Reported measurements

- AuSe (C2/m, powder): unit cell (measured) a = 8.363 Å
- K2C2O5N8H2 (Pnna, 153 K): unit cell (measured) a = 24.506 Å, b = 8.028 Å, c = 4.704 Å, 12.18 Å³ per atom
- VOF3 (P21/c): unit cell (measured) a = 5.569 Å, b = 5.007 Å, c = 9.341 Å
- Co0.9Zn0.1Fe2O4 (Fd-3m): unit cell (measured) a = 8.379 Å